The conduction band of CsSnBr0.99Cl2.01 lies about 2.42 eV above its valence band. Cs2HfCl6 is an insulator whose forbidden gap is 5.6 eV. The forbidden gap of Cs2O (2.0 eV) is narrower than that of Cs3Sb1.48Bi0.52Cl9 (2.83 eV). CsNdTa2O7 exhibits a forbidden gap of 4.4 eV. K2CsSb is characterized by a forbidden gap of 1.0 eV.